Measured properties

CoCu2SnS2Se2 (I-42m, 97% dense, 4.2e+18 carriers per cm³, Hall, 298 K) by measurement -> hole mobility 7.1 cm²/(V s)
ZnS (F-43m, film, Hall, 295 K) by measurement -> hole mobility 70 cm²/(V s)
BaSi2 (Pnma, film, Hall, 295 K) by measurement -> hole mobility 200 cm²/(V s)
GaSb0.933Bi0.067 (F-43m, 1.7e+17 carriers per cm³, Hall, 295 K) by measurement -> hole mobility 205 cm²/(V s)
SnS (Pnma, 295 K) by measurement -> hole mobility 90 cm²/(V s)
AlSb (F-43m, Hall, 295 K) by measurement -> hole mobility 505 cm²/(V s)
Cu3SbS4 (I-42m, polycrystal, 99.5% dense, 2.2e+18 carriers per cm³, Hall, 295 K) by measurement -> hole mobility 1.6 cm²/(V s)
Sb1.90In0.10Te3 (R-3m, 3.8e+19 carriers per cm³, Hall, 300 K) by measurement -> hole mobility 182 cm²/(V s)